Ca6SiGeO2
Forbidden gap: 0.84 eV

magnesium orthosilicate (Mg2SiO4)
Forbidden gap: 8.7 eV